Table 2. Band gap of some solids
Material	$E_g$ (eV)
CoBi₃	0
Bi₄O₇	1.82
Sr0.5Rb0.5BiO3	0
Bi₂Se₃	0.27
BiS₂	1.1
LiMgBi	0.4